Experimental results

Measurements on Nb3Sn (Pm-3n, 300 K) yield a bulk modulus of 154 GPa. Measurements on TiO2 (P21/c, powder) yield a bulk modulus of 304 GPa. Measurements on Sm2Ti2O7 (Fd-3m, pyrochlore) yield a bulk modulus of 185.4 GPa. Measurements on Rh (Fm-3m, powder, 295 K) yield a bulk modulus of 251 GPa. By experiment, one obtains for VFeO4 (P2/c, powder) a bulk modulus of 174 GPa. Measurements on Ni4Sb8.2Sn3.8 (Im-3, 99% dense, 295 K) yield a bulk modulus of 74.11 GPa. Measurements on Zr (P6/mmm) yield a bulk modulus of 90 GPa. Measurements on Ru (P63/mmc, powder, hcp, 300 K) yield a bulk modulus of 323.4 GPa.